TiRh₃ is a metal, with no gap.

It takes about 3.24 eV to lift an electron across the gap of bismuth tetratitanate (Bi₂Ti₄O₁₁).

Ca₃Ti₂O₇'s gap is approximately 3.94 eV.

For zinc metatitanate, the gap is 3.1 eV.

Consider KTiAsO₅, which has a gap of 3.29 eV.

How wide is the gap in titanium trisulfide (TiS₃)? It's 1.07 eV.

The gap of dizinc titanate is 3.44 eV.

Titanium oxyfluoride (TiOF₂) is a semiconductor whose gap is 2.97 eV.

Bi₁₂TiO₂₀ has a gap of around 3.1 eV.

The gap of Rb1.54Cu0.77Ti7.23O16 is around 2.35 eV.